How wide is the gap in CsCdYSe3? It's 2.54 eV.

The accepted value for the gap of CsHgSbSe3 is about 1.65 eV.

Tl0.9In0.9Sn0.1Se2 is known to have a gap of around 1.66 eV.

Cd3Se3O10 (E_g = 4.39 eV) is a wide-gap material.

E_g(SnS0.8Se1.2) = 1.53 eV.

With a gap of 1.78 eV, CsInSn2Se6 is a semiconductor.

UAsSe is a metal, with no gap.

E_g(Ba4Ga4SnSe12) = 2.16 eV.

HfS1.36Se0.64 has a wider gap (1.66 eV) than ReSeS (1.39 eV).